Pt0.811Ru0.189 (Fm-3m, load 9.81 N) | experimental | Vickers hardness 1.9 GPa
TiO2 (I41/amd, load 0.98 N) | experimental | Vickers hardness 6.1 GPa
TiN (Fm-3m) | experimental | Vickers hardness 18 GPa
NdB6 (Pm-3m, load 0.69 N) | experimental | Vickers hardness 25 GPa
Mo (Im-3m, polycrystal, load 9.81 N, 300 K) | experimental | Vickers hardness 1.7 GPa
Sc2Ir2Pd4B (Fm-3m) | experimental | Vickers hardness 6.7 GPa
Pt0.917Mn0.083 (Fm-3m, load 9.81 N) | experimental | Vickers hardness 1.2 GPa
NaBrO3 (P213) | experimental | Vickers hardness 2.3 GPa